K2EuGeSe5
Bandgap: 1.84 eV

Ba(CuSe)2
Bandgap: 1.63 eV

PbSe
Bandgap: 0.27 eV

Tl4SnSe4
Bandgap: 1.5 eV